| Compound | Band-gap energy (eV) |
|---|---|
| Sb2Te3 | 0.3 |
| Rb3Sb | 1.0 |
| RuSbTe | 0.5 |
| Pb9Sb8S21 | 1.5 |
| CuSbS2 | 1.5 |
| U3Sb4Co3 | 0 |
| Na2KSb | 1.0 |
| K2SbF2Cl3 | 4.01 |
| Sb4Cl2O5 | 3.4 |
| LaRu4Sb12 | 0 |